As measured, KYbS2 (R-3m) is found to have a unit cell of a = 3.968 Å.
As measured, BiVO4 (C2/c, monoclinic clinobisvanite) is found to have a unit cell of a = 5.19 Å, b = 11.7 Å, c = 5.09 Å.
As measured, NdMnO3 (Pnma, 295 K) is found to have a unit cell of c = 5.415 Å.
Sr2NBr0.41I0.59 (R-3m) was studied experimentally, and its unit cell equals a = 3.974 Å, c = 22.533 Å.
As measured, AgSbO3 (C2/c, powder, 298 K) is found to have a unit cell of a = 8.457 Å, b = 9.875 Å, c = 8.929 Å.
C8H7Cl4N2O2 (P21/m, 100 K) was studied experimentally, and its unit cell equals a = 3.793 Å, b = 16.716 Å, c = 8.855 Å.
K2Zr7Cl18 (R-3) was studied experimentally, and its unit cell equals a = 9.499 Å, c = 25.88 Å, 24.97 Å³ per atom.
BaPtGe (P213, chiral cubic, 300 K) was studied experimentally, and its unit cell equals a = 6.747 Å.
As measured, SbH13C4SI5N (P212121, 293 K) is found to have a unit cell of a = 8.495 Å, b = 12.819 Å, c = 15.694 Å, 17.09 Å³ per atom.
Lu4CdPt (F-43m, powder) was studied experimentally, and its unit cell equals a = 13.34 Å.
As measured, TlAgSe (Pnma) is found to have a unit cell of a = 7.476 Å, b = 4.638 Å, c = 8.69 Å, 25.11 Å³ per atom.
As measured, HoCoSi (Pnma, polycrystal, 295 K) is found to have a unit cell of a = 6.8 Å, b = 4.13 Å, c = 7.11 Å.